Cu2SrGeS4's energy gap is 2.8 eV.

Another example is SrAlSiH, with an energy gap of 0.63 eV.

The conduction band of strontium dichloride (SrCl2) lies 7.5 eV above its valence band.

KSrPS4 is characterized by an energy gap of 3.92 eV.

Sr3Fe2Cl2O5's energy gap is 2.2 eV.

For Li2SrSiS4, the energy gap is around 3.94 eV.